| Crystal | $E_g$ (eV) |
|---|---|
| CaO | 7.0 |
| Ca₃SiO | 0.87 |
| CaFe₄Sb₁₂ | 0 |
| Ca6Sb0.94Bi1.06N2 | 1.1 |